K₂Cd₃Te₄ has a 2.26 eV forbidden gap. It takes around 1.82 eV to lift an electron across the forbidden gap of KSb₅S₈. K₂Cd(SeO₃)₂ possesses a forbidden gap of 4.77 eV. Na0.2K0.8AsSe2 ($E_g$ = 2.07 eV) is a semiconductor. K(NiSe)₂ is a metallic conductor, and has no forbidden gap. For Cs₂KBiCl₆, the forbidden gap is 3.35 eV.